Mo8Ga41 is a metallic conductor, and has no bandgap. The valence and conduction bands of CuIn0.88Ga0.12Se2 are separated by 1.02 eV. The bandgap of gallium iodate (Ga(IO3)3) is 3.94 eV. URuGa is a metal, with no bandgap. With a bandgap of around 0.54 eV, In0.821Ga0.179As is a semiconductor. CsGaSe3 is a semiconductor whose bandgap is 2.17 eV. The bandgap in Ga0.6In0.4As amounts to 0.9 eV. Cu2Ga4Te7 possesses a bandgap of around 1.04 eV. What is the bandgap of ThGa2? It has none, as it is a metal. GaSe0.32Te0.68 is a semiconductor whose bandgap is 1.77 eV.